Si4Al2O2N6's gap is 6.2 eV. SiZr3 is a metal ($E_g$ = 0 eV).